| Crystal | Eg (eV) |
|---|---|
| Ga₂SnTa₅ | 0 |
| Sr₂GaO₃CuS | 2.43 |
| Ga0.878In0.122As0.113Sb0.887 | 0.58 |
| Ga0.938In0.062As0.059Sb0.941 | 0.64 |